Ba is a metal (E_g = 0 eV).

The band gap of Ba8Sn4S15 is about 2.31 eV.

How wide is the band gap in BaHfN2? It's 2.17 eV.

The band gap in Ba3FeS4Cl amounts to around 1.65 eV.

E_g(BaPd(SeO3)2) = 2.15 eV.

Ba2WO5 is a wide-gap material with a band gap of about 3.9 eV.

Consider Ba2Cr4GeSe10, which has a band gap of 0.64 eV.

The accepted value for the band gap of BaTiO3 is approximately 3.22 eV.

The band gap of BaGa2SiSe6 is about 2.88 eV.

BaGa2GeS6 has a 3.26 eV band gap.